Task: give the experimental result for Ti2H5C3N2F9 (P21/c, 200 K).
Answer: unit cell 11.9 Å³ per atom

Task: give the experimental result for FeTeBr7 (P1).
Answer: unit cell 33.4 Å³ per atom

Task: give the experimental result for C5H10N2O6 (P21, 80 K).
Answer: unit cell a = 6.64 Å, b = 6.92 Å, c = 9.05 Å

Task: give the experimental result for YbAgSb (Pnma).
Answer: unit cell a = 7.67 Å, b = 4.59 Å, c = 8.38 Å, 24.6 Å³ per atom

Task: give the experimental result for In3Ni2 (P-3m1).
Answer: unit cell a = 4.39 Å, c = 5.29 Å, 17.7 Å³ per atom

Q: What unit cell has been measured for MnAsO4 (P21/c, 293 K)?
A: 11.9 Å³ per atom.

Q: What unit cell has been measured for Cs2NaLaBr6 (P4/nbm)?
A: a = 11.52 Å.

Task: give the experimental result for SrHoCuTe3 (Cmcm, 293 K).
Answer: unit cell b = 14.42 Å

Task: give the experimental result for C6H4N3Se2S2 (P21/c, 293 K).
Answer: unit cell 10.8 Å³ per atom

Task: give the experimental result for PH9N2O4 (P21/c).
Answer: unit cell 8.5 Å³ per atom

Q: What unit cell has been measured for Mg2SiO4 (Pnma, powder, 298 K)?
A: c = 4.75 Å.

Task: give the experimental result for LuVO4 (I41/amd, powder, tetragonal zircon).
Answer: unit cell a = 7.03 Å, c = 6.24 Å

Task: give the experimental result for HgAgF4 (I4/mcm, powder).
Answer: unit cell a = 5.52 Å

Task: give the experimental result for Bi2MoO6 (Pca21).
Answer: unit cell a = 5.48 Å, b = 16.2 Å, c = 5.51 Å, 13.6 Å³ per atom

Q: What unit cell has been measured for BaGa2As2 (P21/c)?
A: b = 9.9 Å.

Task: give the experimental result for Pt3O4 (Pm-3n).
Answer: unit cell a = 5.58 Å

Q: What unit cell has been measured for Sc3CoC4 (Immm, powder, orthorhombic high-temperature phase, 300 K)?
A: a = 3.4 Å, b = 4.37 Å, c = 12 Å.

Task: give the experimental result for H9AuC5Br3N (Pnma, 143 K).
Answer: unit cell a = 9.9 Å, b = 6.93 Å, c = 16.56 Å, 14.9 Å³ per atom

Task: give the experimental result for HoBRh3 (Pm-3m).
Answer: unit cell a = 4.15 Å, 14.3 Å³ per atom

Task: give the experimental result for GdCu5 (P6/mmm).
Answer: unit cell a = 5.02 Å, c = 4.12 Å, 15.0 Å³ per atom

Task: give the experimental result for Sr2MnSi2O7 (P-421m, powder, melilite, tetragonal, 10 K).
Answer: unit cell a = 8.12 Å, c = 5.15 Å

Q: What unit cell has been measured for HoGa3 (Pm-3m)?
A: a = 4.24 Å, 19.0 Å³ per atom.

Task: give the experimental result for CsMoPO6 (Fddd).
Answer: unit cell a = 10.97 Å, b = 12.6 Å, c = 16.04 Å, 15.4 Å³ per atom

Q: What unit cell has been measured for Y2FeAl4Ge2 (I4/mmm, polycrystal)?
A: a = 4.14 Å.

Q: What unit cell has been measured for Ce2NCl3 (Ibam, 293 K)?
A: a = 6.89 Å, b = 13.6 Å, c = 6.14 Å, 24.0 Å³ per atom.

Task: give the experimental result for Ca3Cu3As4O16 (P21/c).
Answer: unit cell 12.9 Å³ per atom

Task: give the experimental result for ZnFe2O4 (F-43m, cubic spinel, breathing pyrochlore, 6 K).
Answer: unit cell a = 8.43 Å

Q: What unit cell has been measured for RbCuCl3 (C2)?
A: 25.0 Å³ per atom.

Task: give the experimental result for GdCuSeO (P4/nmm).
Answer: unit cell a = 3.93 Å

Q: What unit cell has been measured for ScRuGe (P-62m, powder)?
A: c = 3.46 Å.

Q: What unit cell has been measured for Nd1.6La0.4Zr2O7 (Fd-3m, pyrochlore, 300 K)?
A: a = 10.7 Å.

Q: What unit cell has been measured for Sn2Pd (I41/acd)?
A: a = 6.49 Å, c = 24.35 Å, 21.4 Å³ per atom.